Laboratory data

composition	value (experimental) [times that of undoped IrO2]
IrO2 (P42/mnm, film, 295 K): Room-temperature resistivity of a film with 50% of Ir replaced by Co, as a multiple of that of an undoped IrO2 film (above 1 means an increase)	8